Zn₃WN₄
Energy gap: 4.0 eV

Mg0.375Mn0.625GeN2
Energy gap: 2.7 eV